The band gap in LiSi₂N₃ amounts to approximately 6.4 eV.

E_g(Ru₂Si₃ (orthorhombic)) = 1.08 eV.

How wide is the band gap in SiC (α)? It's 3.0 eV.

Ce₂Re₃Si₅ has a band gap of 0 eV. It is a metal.

The band gap of Na₄MgSi₂Se₆ is 2.85 eV.

ScSi is metallic, so its band gap is 0 eV.